KGaGeSe4 is a semiconductor. Its band gap is 2.32 eV. The conduction band of Ba2As2Se5 lies about 1.45 eV above its valence band.